Table 9. Band gap of some solids
Material	Eg (eV)
LaPt2Si2	0
lanthanum cobalt phosphide oxide (LaCoPO)	0